KAgPSe₃ has a 2.39 eV band gap.

K₂Sn₂S₈ is known to have a band gap of 2.16 eV.

KTbSe₄ is known to have a band gap of 1.65 eV.

The valence and conduction bands of K₁₀Zn₄Ge₄S₁₇ are separated by 3.34 eV.

IrSiZr is a metal (E_g = 0 eV).

The band gap of LaIrSi₃ is 0 eV, as it is metallic.

Be₅Ir is metallic, so its band gap is 0 eV.

For B₂Ir₃La, the band gap is zero.

For Ir, the band gap is zero.

Y₃Ir is a metallic conductor, and has no band gap.